Li₂MgGeO₄
Band-gap energy: 5.47 eV

Rb₃Ti₃P₅O₂₀
Band-gap energy: 3.54 eV

RbIO₃
Band-gap energy: 4.0 eV

RbZn₂BBr₂O₃
Band-gap energy: 5.79 eV